Researchers measured Al2SiO5 (Pnma, 298.15 K) and found that its standard entropy is 95.92 J/(mol K).
When CuTe (Pmmn, give or take 1.1, at 298 K, from the electromotive force of cells) is measured, the standard entropy is 85.6 J/(mol K).
Researchers measured C2H5NO2 (P21/c, 298.15 K) and found that its standard entropy is 103.7 J/(mol K).
Researchers measured Al2S3 (P61, 298.15 K) and found that its standard entropy is 116.9 J/(mol K).
When AlPO4 (P3221, 298.15 K) is measured, the standard entropy is 90.78 J/(mol K).
When CdTe (F-43m, 298 K) is measured, the standard entropy is 95 J/(mol K).
When KI (Fm-3m, 298.15 K) is measured, the standard entropy is 106.3 J/(mol K).
Researchers measured GeBi6Te10 (R-3m, polycrystal, 298 K) and found that its standard entropy is 865.6 J/(mol K).
Researchers measured RbClO3 (R3m, 298.15 K) and found that its standard entropy is 151.9 J/(mol K).
When LiH2NO3 (P21/c, 298.15 K) is measured, the standard entropy is 121.3 J/(mol K).
Researchers measured Ti2O3 (R-3c, 298.15 K) and found that its standard entropy is 78.8 J/(mol K).
When MgSb2O6 (P42/mnm, powder, bystromite (tetragonal), 298 K) is measured, the standard entropy is 139.3 J/(mol K).
Researchers measured PbMoO4 (I41/a, 298.15 K) and found that its standard entropy is 160.9 J/(mol K).
Researchers measured UO3 (Fddd, 298.15 K) and found that its standard entropy is 96.08 J/(mol K).
When CaO (Fm-3m, 298.15 K) is measured, the standard entropy is 38.1 J/(mol K).
When Bi2O3 (P21/c, 298.15 K) is measured, the standard entropy is 152 J/(mol K).
When TiS2 (P-3m1, 298.15 K) is measured, the standard entropy is 78.21 J/(mol K).
When Ag3AsS3 (R3c, 298.15 K) is measured, the standard entropy is 303.7 J/(mol K).
Researchers measured Ag2Se (P212121, 298.15 K) and found that its standard entropy is 150 J/(mol K).
When Cu12As4S13 (I-43m, 298 K) is measured, the standard entropy is 1050 J/(mol K).
Researchers measured MgSiO3 (Pnma, 298.15 K) and found that its standard entropy is 57.9 J/(mol K).
Researchers measured As2O5 (P212121, 298.15 K) and found that its standard entropy is 105.4 J/(mol K).
Researchers measured MnCl2 (R-3m, 298.15 K) and found that its standard entropy is 118.2 J/(mol K).
Researchers measured Ca3Al2Si3O12 (Ia-3d, 298.15 K) and found that its standard entropy is 260.2 J/(mol K).
When WSi2.06 (I4/mmm, 298.15 K) is measured, the standard entropy is 68.42 J/(mol K).
Researchers measured AuSe (C2/m, powder, 298.15 K) and found that its standard entropy is 75.48 J/(mol K).
Researchers measured B2O3 (P3121, 298.15 K) and found that its standard entropy is 54 J/(mol K).
When NiWO4 (P2/c, 298.15 K) is measured, the standard entropy is 119.3 J/(mol K).
Researchers measured BeAlSiO4(OH) (P21/c, 298.15 K) and found that its standard entropy is 89 J/(mol K).
Researchers measured Tl(CuTe)2 (I4/mmm, 298 K) and found that its standard entropy is 237 J/(mol K).
When MnWO4 (P2/c, 298.15 K) is measured, the standard entropy is 132.5 J/(mol K).
Researchers measured Na2CO3 (C2/m, 298.15 K) and found that its standard entropy is 135 J/(mol K).